AgIO3 is a wide-gap material with a band gap of about 3.4 eV.

La(OH)SO4 possesses a band gap of 5.18 eV.

The band gap of PbSeO3 (3.17 eV) is narrower than that of ScVO4 (3.49 eV).